composition, source, unit cell
"LaFeSiH (P4/nmm, powder, tetragonal, 300 K)", measured, "a = 4.026 Å, c = 8.023 Å"
NiS (R3m), measured, "a = 9.598 Å, c = 3.148 Å, 13.95 Å³ per atom"
"RbPb2Br5 (I4/mcm, powder, tetragonal (NH4)Pb2Br5 type, 300 K)", measured, "a = 8.445 Å, c = 14.593 Å"
Tl2Hg2PdCl8 (C2/m), measured, c = 9.752 Å